Laboratory data

compound	unit cell (experimental)
SrAg6O4 (Pnna)	a = 6.52 Å, b = 12.42 Å, c = 8.91 Å, 16.4 Å³ per atom
CdS (P63mc, film)	a = 4.15 Å, c = 6.75 Å
BaGa2Ge2O8 (C2/c)	15.7 Å³ per atom
H3CO3 (P21/c)	8.8 Å³ per atom